Going from CsCdTmTe₃ to CsCdGdSe₃, the bandgap rises from 2.01 eV to 2.6 eV. Ag₅Cd₈ is a metal (E_g = 0 eV). Take the bandgap of Cd(LuS₂)₂ to be 2.5 eV.